Cs₂Ga₂S₅ is characterized by a band gap of 2.91 eV.

IrS₂ is characterized by a band gap of about 0.9 eV.